Measured properties

## BaNdFe2O5 (P4/mmm)
Measured results
unit cell: a = 3.96 Å, c = 7.641 Å, 13.31 Å³ per atom

## BiH12C6S4BrN2 (P21/c, 100 K)
Measured results
unit cell: 13.04 Å³ per atom

## RbCO2 (P21/c)
Measured results
unit cell: 16.82 Å³ per atom

## ThZn2 (P6/mmm)
Measured results
unit cell: a = 4.2 Å, c = 4.17 Å, 21.23 Å³ per atom

## Re7Ti3 (I-43m, cubic alpha-Mn structure, 300 K)
Measured results
unit cell: a = 9.622 Å

## C10H7 (P21, 180 K)
Measured results
unit cell: 9.96 Å³ per atom

## C6H4Br2O2Se (Pc, 120 K)
Measured results
unit cell: a = 4.015 Å, b = 11.236 Å

## AlAgS2 (I-42d)
Measured results
unit cell: a = 5.695 Å, c = 10.26 Å, 20.80 Å³ per atom